Measured properties

- Al (Fm-3m, by positron annihilation, on a quenched single crystal, for Al): positron lifetime in a vacancy (lab-measured) 246 ps